Band gap
- In3Ir: 0 eV
- Pr3IrO7: 0.5 eV
- Ir3Lu: 0 eV
- Ir5Th: 0 eV
- IrAsSb: 0.4 eV
- CeIr5: 0 eV
- ZrIrSb: 1.9 eV
- Ir3Si5: 1.2 eV
- ThIr: 0 eV
- Ir3La7: 0 eV